Some typical values of the energy gap are 1.8 eV for Tl3VS4, 0 eV for Tl2Pt3, 2.6 eV for Tl2Ge2S5, 0 eV for La3Tl, 0 eV for TlNi2Se2 and 0 eV for Zr3Tl.